Bandgap
- CsInSnS4: 2.92 eV
- CuIn3Se5: 1.21 eV
- CuInGeSe4: 1.26 eV
- InGaS3: 2.73 eV
- lithium indium oxide (LiInO2): 4.0 eV
- EuRhIn: 0 eV